Reported measurements

compound	unit cell (measured)
La0.4Nd0.4Sm0.4Eu0.4Gd0.4Zr2O7 (Fd-3m, pyrochlore)	a = 10.644 Å
Na5NiSO2 (P4/mmm)	a = 4.582 Å, c = 8.141 Å, 18.99 Å³ per atom
GdMn2O5 (Pbam, orthorhombic Pbam, 300 K)	a = 7.357 Å, b = 8.54 Å
Li2Y5In9 (P4/nmm, 293 K)	a = 10.124 Å, c = 15.109 Å, 24.20 Å³ per atom
Sm2SiTeO4 (Pbcm)	a = 6.201 Å, b = 7.091 Å, c = 11.077 Å, 15.22 Å³ per atom
Lu (P63/mmc)	a = 3.503 Å
TeO2 (P41212, powder, alpha (paratellurite), tetragonal)	a = 4.811 Å, c = 7.613 Å
Li2Mn3.076Ni0.924O8 (Fd-3m)	a = 8.176 Å
MgAgAs (F-43m)	a = 6.24 Å, 20.25 Å³ per atom
H15C4SN5O5 (P-1, 293 K)	8.98 Å³ per atom
H8C3N2O (Fdd2, 180 K)	a = 11.384 Å, b = 19.629 Å, c = 4.561 Å, 9.10 Å³ per atom
Ba4Ru3O10 (Cmce, powder, 10 K)	a = 5.767 Å, b = 13.245 Å, c = 13.064 Å
LiNO3 (R-3c)	a = 4.692 Å, c = 15.215 Å
Mo5PB2 (I4/mcm, powder, tetragonal Cr5B3-type (T2 phase), 300 K)	a = 5.971 Å, c = 11.07 Å
Co2.5Al0.5O4 (Fd-3m)	a = 8.089 Å
Sr3V2O7 (I4/mmm)	a = 3.839 Å, c = 20.262 Å